CsPbCO3F
Band gap: 4.15 eV

lead tetrafluorostannate
Band gap: 3.5 eV

Sr2F2Bi0.667S2
Band gap: 1.85 eV

potassium calcium trifluoride (KCaF3)
Band gap: 10.86 eV

bismuthyl fluoride
Band gap: 3.6 eV

zinc hydroxyfluoride
Band gap: 3.6 eV

EuAgSeF
Band gap: 2.11 eV

RbPbCO3F
Band gap: 4.1 eV

BiB2O4F
Band gap: 4.43 eV

NH4Be2BO3F2
Band gap: 8.12 eV